Table 3. Forbidden gap of some solids
Material	$E_g$ (eV)
In2O3	2.8
Ba3Sc1.5In0.5O5Cu2S2	2.8